Measured properties

Q: What unit cell has been measured for SnS0.903Se0.097 (Pnma)?
A: a = 11.2 Å, b = 3.989 Å, c = 4.33 Å.

Q: What unit cell has been measured for Pu5Si3 (I4/mcm)?
A: a = 11.409 Å, c = 5.448 Å, 22.16 Å³ per atom.

Task: give the experimental result for LiAlO2 (P41212, 298 K).
Answer: unit cell a = 5.168 Å, c = 6.256 Å

Q: What unit cell has been measured for N2H14CuC6O6 (P21, 296 K)?
A: 8.85 Å³ per atom.